Laboratory data

According to lab measurements, WO3 (P6/mmm, nanostructure, hexagonal, UV-vis diffuse reflectance) has a band gap of 2.74 eV.

According to lab measurements, Ba0.95Sn0.05Nb2O6 (P21/c, doped, monoclinic, UV-Vis diffuse absorption) has a band gap of 3.47 eV.

According to lab measurements, Cu3AsS4 (Pmn21) has a band gap of 1.24 eV.

In the laboratory, CoSbS (Pbca, absorption edge in optical conductivity, 10 K) shows a band gap of 0.62 eV.

According to lab measurements, Ba3In2Cu2S2O5 (I4/mmm, powder, diffuse reflectance) has a band gap of 1.77 eV.

According to lab measurements, Zn0.95Bi0.05O (P63mc, film, optical absorption edge) has a band gap of 3.12 eV.

According to lab measurements, La2O3 (P-3m1, film, hexagonal, XPS O 1s energy loss) has a band gap of 5.2 eV.

According to lab measurements, CuGaTe2 (I-42d, film, optical absorption edge from transmittance and reflectance) has a band gap of 1.31 eV.

In the laboratory, K2TiCu2S4 (P42/mcm, optical absorption) shows a band gap of 2.04 eV.

According to lab measurements, Al2Se3 (Cc) has a band gap of 3.1 eV.

In the laboratory, Ga2O3 (R-3c, film) shows a band gap of 4.98 eV.

In the laboratory, Ba3FeS4Cl (Pnma, powder, orthorhombic antiperovskite-like, UV-vis diffuse reflectance, 300 K) shows a band gap of 1.65 eV.

According to lab measurements, ZnSb (Pbca, infrared absorption, 295 K) has a band gap of 0.51 eV.

In the laboratory, TiSe2 (P-3m1, monolayer, single layer, (1x1) normal phase, ARPES, 300 K) shows a band gap of 0.1 eV.

According to lab measurements, Al0.38Ga0.62As (F-43m, photoluminescence, 2 K) has a band gap of 2.04 eV.

In the laboratory, Ba3GeOS4 (Pca21, powder, orthorhombic antiperovskite-type, diffuse reflectance spectroscopy) shows a band gap of 3.63 eV.